Ga2Se0.6Te2.4 is a semiconductor with a band gap of around 1.2 eV.

PbGa₄S₇ has a 3.08 eV band gap.

The conduction band of In0.14Ga0.86Sb lies approximately 0.55 eV above its valence band.

Take the band gap of In0.821Ga0.179As to be around 0.54 eV.